Another example is Rb3Sb, with a band gap of approximately 1.0 eV. Ge2Sb2Te5 is characterized by a band gap of around 0.5 eV. IrSb2 has a band gap of 0.98 eV. Cs4MnSb2Cl12 has a 2.98 eV band gap. The conduction band of Cs3Bi0.4Sb1.6Br9 lies around 2.47 eV above its valence band. The band gap of ZnSb2O6 is 3.38 eV.